| Crystal | Bandgap (eV) |
|---|---|
| BaMnSnS4 | 1.9 |
| BiMnO3 | 0.9 |